NH4Zn2BO3Cl2
Energy gap: 6.53 eV

Zn0.95Mg0.05O
Energy gap: 3.26 eV